Measured properties

Li2O4SiSr (P3121) was studied experimentally, and its Eu2+ absorption energy equals 2.43 eV.
As measured, YPO4 (I41/amd, from compiled spectroscopic data) is found to have a Eu2+ absorption energy of 2.94 eV.